Bi2Mo0.94W0.06O6 has a forbidden gap of 2.56 eV. U3F12(H2O) exhibits a forbidden gap of approximately 3.8 eV.